Eg(CuGa3S5) = 2.4 eV.

Potassium dithioferrate (KFeS2) is characterized by a gap of around 0.35 eV.

SrScCuS3's gap is 2.24 eV.

For Tl2Sn2S5, Eg = 1.17 eV.

Cu2S (chalcocite) has a 1.2 eV gap.

What is the gap of Li6PS5I? It is 3.91 eV.

With a gap of 2.49 eV, Cu2BaGeS4 is a semiconductor.

MgYb2S4's gap is 2.5 eV.

Take the gap of indium(II) sulfide (InS) to be 1.9 eV.

For BaCu3InS4, the gap is approximately 2.02 eV.